With a band gap of 4.93 eV, DyNbO4 is a wide-gap material.

CuGaSe2 is a semiconductor whose band gap is 1.68 eV.